| Compound | Eg (eV) |
|---|---|
| BaSnO3 | 3.1 |
| SnTe | 0.18 |
| Cs2SnCl6 | 3.9 |
| Pt2SnU2 | 0 |
| SnTe(PbSe)4 | 0.14 |
| Cu2CdSnS4 | 1.38 |
| Sn3Th | 0 |
| La3Ir4Sn13 | 0 |
| CsGaSnS4 | 3.02 |
| Cs2Ag2SnS4 | 2.72 |